The bandgap is 2.5 eV for Ba₃GeTeS₄, 0 eV for KCu₄S₂Te, 0 eV for Nb₂PdS₅, 4.63 eV for CaAl₂S₄, 1.35 eV for Hf₂Se₃S and 2.6 eV for S.